| Crystal | Band gap (eV) |
|---|---|
| HfS2 | 1.96 |
| RuS1.90 | 1.25 |
| Tl2In2SeS3 | 2.19 |
| Yb2S3 | 2.38 |
| CaFeOS | 1.43 |
| CeSF | 2.08 |
| Cu0.65Ga0.615Ge0.375S2 | 2.36 |
| RbBiS2 | 1.36 |
| Ba3GeS5 | 3.0 |
| La5As2S9Cl3 | 2.87 |